LiEuAsS3
Band-gap energy: 2.0 eV

lithium iodide (LiI)
Band-gap energy: 6.1 eV

LiSn
Band-gap energy: 0 eV

LiMgP
Band-gap energy: 2.43 eV

Li4MgGe2S7
Band-gap energy: 4.12 eV

lithium chloride (LiCl)
Band-gap energy: 9.4 eV